SnTe(PbSe)4 is characterized by a forbidden gap of 0.14 eV. Pb0.1Cd0.9I2 is characterized by a forbidden gap of 2.96 eV. For Pb3Zr5, the forbidden gap is zero. The forbidden gap of InPb is 0 eV, as it is metallic. $E_g$(PbGa4S7) = 3.08 eV. CsPbPSe4 has a 2.08 eV forbidden gap. What is the forbidden gap of Pb2As2S5? It is approximately 1.64 eV. Consider calcium plumbate (Ca2PbO4), which has a forbidden gap of about 2.94 eV. Pb7Bi4Se13 is a narrow-gap material. Its forbidden gap is 0.29 eV. The forbidden gap in CsPb2Br5 amounts to approximately 3.4 eV.